Table 8. Bandgap of some solids
Material	Eg (eV)
RbPbCO3F	4.1
PbBi2Nb2O9	2.88
Y3GaO6	5.49
Ba3(VO4)2	3.8
La2Co2Se2O3	1.4
CsIO3	4.2